bismuth selenobromide (BiSeBr)
Band gap: 1.5 eV

Cs3Bi2Br6.75Cl2.25
Band gap: 2.67 eV

scandium tribromide
Band gap: 3.5 eV

Cs3Bi2I6Br3
Band gap: 2.05 eV

Cs2AgBr2I
Band gap: 3.53 eV

BaBrI
Band gap: 5.58 eV